Reported measurements

| formula | value [muB per W atom], measured |
|---|---|
| W (Im-3m, film): 5d orbital moment induced per W atom in a W/Fe multilayer, averaged over the W layer; negative means antiparallel to the Fe spin moment, and so parallel to W's own spin moment (the source gives neither the measured sample's layer thicknesses nor its interface orientation) | -0.016 |